Experimental results

formula, source, unit cell
"C14H18CoN2O5 (P1, 220 K)", measured, 11.42 Å³ per atom
"Al (Fm-3m, powder, face-centred cubic, 303 K)", measured, a = 4.048 Å
"RbFeP2O7 (P21/c, 293 K)", measured, 13.55 Å³ per atom
"CrH10C2N2O4 (P212121, 293 K)", measured, "a = 6.678 Å, b = 8.904 Å, c = 11.876 Å, 9.29 Å³ per atom"
"Pr0.9Ca0.1MnO3 (Pnma, orthorhombic perovskite, Pbnm setting, 5 K)", measured, "a = 5.434 Å, b = 5.579 Å, c = 7.608 Å"
"SrHoCuSe3 (Pnma, powder)", measured, a = 10.534 Å
Ti4O7 (P-1), measured, a = 5.593 Å
K2P2Pd (Cmcm), measured, "a = 6.355 Å, b = 13.898 Å, c = 5.9 Å, 26.05 Å³ per atom"
Ce4Ga5Br2 (Cmmm), measured, "a = 15.796 Å, b = 16.795 Å, c = 4.234 Å, 25.53 Å³ per atom"
Au1.04V0.96 (Fm-3m), measured, a = 3.986 Å
"H11C6Cl3O2 (P21, 293 K)", measured, 10.74 Å³ per atom
Au3F8 (P21/c), measured, 14.71 Å³ per atom
MgCr2O4 (Fd-3m), measured, "a = 8.333 Å, 10.33 Å³ per atom"
"NaCd4As3 (R-3m, 200 K)", measured, "a = 4.455 Å, c = 33.681 Å, 24.12 Å³ per atom"
Au0.51Pd0.508Sn0.982 (P63/mmc), measured, "a = 4.149 Å, c = 5.573 Å"
"SbPd2 (Cmc21, powder)", measured, "a = 3.366 Å, b = 17.523 Å, c = 6.929 Å"
SiO2 (C2/m), measured, 18.37 Å³ per atom
NiSbS (P213), measured, "a = 5.908 Å, 17.18 Å³ per atom"
MgMn3(SiO4)2 (Pnma), measured, c = 4.855 Å
EuI2 (P21/c), measured, "a = 7.64 Å, b = 8.26 Å, c = 7.88 Å"
ReW2O9 (P4/nmm), measured, "a = 5.302 Å, c = 3.748 Å"
"NaCoF3 (Pnma, powder)", measured, a = 5.607 Å
"Cu2SnS3 (Cc, nanostructure)", measured, a = 6.64 Å
"DyAgGe (P-62m, powder, hexagonal AlNiZr-type (ordered Fe2P), 300 K)", measured, "a = 7.09 Å, c = 4.2 Å"